formula, source, unit cell
"SnH8C4O2Cl2 (P21/c, 298 K)", experimental, 12.8 Å³ per atom
"Cu2MnSiS4 (Pmn21, 295 K)", experimental, "b = 6.44 Å, c = 6.19 Å"
"C6H13ONCl2 (P-1, 200 K)", experimental, 9.7 Å³ per atom
"C15H11 (P-1, 93 K)", experimental, 9.8 Å³ per atom